CuFeS2's band gap is 0.53 eV.

How wide is the band gap in CuGa0.3Al0.7O2? It's approximately 2.1 eV.